How wide is the band gap in Cu₂CeSe₃? It's 0.22 eV.

Consider HfS1.2Se0.8, which has a band gap of 1.66 eV.

For SrCdSnSe₄, $E_g$ = 1.54 eV.

How wide is the band gap in Hg₃Se₂Br₂? It's approximately 2.22 eV.

Consider Sr₃Ge₂O₄Se₃, which has a band gap of around 2.96 eV.

$E_g$(BaZnGeSe₄) = 2.46 eV.

ZnSe0.5Te0.5 has a band gap of around 2.3 eV.

For Na₂MnGe₂Se₆, the band gap is approximately 1.93 eV.

Ga2.5As1.5Se1.5's band gap is 1.6 eV.

The valence and conduction bands of GaTe0.6Se0.4 are separated by 1.78 eV.